The band-gap energy is 3.4 eV for NdHfO2N, 0 eV for HfZr2, 0 eV for Hf3Ge2 and 3.4 eV for PbHfO3.